Consider Bi4Cl3IO4, which has a bandgap of 2.24 eV. PbBi2O6 is known to have a bandgap of around 1.92 eV. Take the bandgap of Ba3Sn0.87Bi2.13Se8 to be 0.79 eV. DyBi is a metal, with no bandgap. Another example is LaPdBi, with a bandgap of 0.05 eV. Another example is Bi3SbO7, with a bandgap of approximately 2.71 eV.